Experimental results

formula & method & unit cell \\
\hline
Sr2LiCI3N2 (Fd-3m, 293 K) & experiment & a = 15.23 Å, 24.5 Å³ per atom \\
C3H3N3OS3 (P21/c, 293 K) & experiment & a = 8.65 Å, b = 5.86 Å, c = 14.67 Å \\
C10H10Br4I2N2O2U (P-1, 293 K) & experiment & 16.8 Å³ per atom \\
K2Ge2Se5 (P21/m) & experiment & 32.1 Å³ per atom \\
Cs2Mo3O10 (C2/c, powder, monoclinic, 295 K) & experiment & a = 14.47 Å, b = 8.4 Å, c = 9.46 Å \\
C6H14N4O4S2 (P-1, 100 K) & experiment & a = 6.03 Å, b = 7.51 Å, c = 8.41 Å \\
Cu2Cd0.962Sn0.918Ga0.037Se3.821 (I-42m, 295 K) & experiment & a = 5.83 Å, c = 11.41 Å \\
LiHoS2 (R-3m) & experiment & a = 3.89 Å, c = 18.55 Å \\